The bandgap of KMo6S8 is 0 eV, as it is metallic.

How wide is the bandgap in Na0.2K0.8AsSe2? It's about 2.07 eV.